KAl0.33Te1.67O6 is a semiconductor with a band gap of 2.05 eV. CoTeO4 possesses a band gap of 2.42 eV. The conduction band of ZnCd4Te5 lies around 1.64 eV above its valence band. Rh2Te has no band gap: it is a metal. NiTe2 has a band gap of 0 eV. It is a metal. CdSe0.4Te0.6 has a band gap of around 1.4 eV. The valence and conduction bands of PbTe0.55Se0.35S0.1 are separated by 0.32 eV. GaTe0.65Se0.35 exhibits a band gap of approximately 1.8 eV. For BaCuTeF, $E_g$ = 2.3 eV. TlInTe2 ($E_g$ = 0.86 eV) is a semiconductor.